Table 9. Bandgap of some solids
Material	E_g (eV)
CaLa2Ti3O10	3.4
BiGaTeO6	3.49